Values from experiment

- Au (Fm-3m, polycrystal, 301 K): Fractional decrease of the resistance of a hard-drawn gold wire per kgf/cm2 of hydrostatic pressure, -(1/R)(dR/dp), over the interval 607 to 806 kgf/cm2 at 28.3 °C (positive means that the resistance falls; not corrected for the wire's change of size): value (measured) 3.04 1e-6 per kgf/cm2